Experimental results

composition	elastic constant C11 (experimental) [GPa]
Li3N (P6/mmm)	114
Bi12SiO20 (I23, 295 K)	128